SnSe0.9Te0.1 is a semiconductor whose bandgap is 0.76 eV.

The valence and conduction bands of Ba(CuSe)₂ are separated by 1.63 eV.

HfSe₃ and HfS1.6Se0.4 have bandgaps of 1.02 and 1.73 eV, respectively.

Take the bandgap of ZnSe0.5Te0.5 to be about 2.3 eV.

Sr₂Sb₂Se₃O₂ (Eg = 1.72 eV) is a semiconductor.